Some typical values of the band gap are 2.16 eV for Rb₂Sn₂S₈ and 4.0 eV for rubidium iodate.